Table 1. Bandgap of some solids
Material	E_g (eV)
YbMnO₃	1.35
MnS₂	2.0
MnSe	2.5
MnGa₂Se₄	2.5